Sr3.00N0.97O0.050Bi1.060 has a gap of 0.89 eV. What is the gap of BiTaO4? It is approximately 2.7 eV. Bi2Te1.6S1.4 is a narrow-gap material. Its gap is 0.2 eV. The accepted value for the gap of Cs3Bi0.4Sb1.6Br9 is around 2.47 eV. PtBiTe is a metal (Eg = 0 eV). LaBi2ClO4 (Eg = 2.79 eV) is a semiconductor. With a gap of 2.71 eV, Bi3SbO7 is a semiconductor. The gap of BiSBr is approximately 1.88 eV. It takes 0.98 eV to lift an electron across the gap of La0.92Bi1.08S3. The conduction band of PbBi2O6 lies approximately 1.92 eV above its valence band.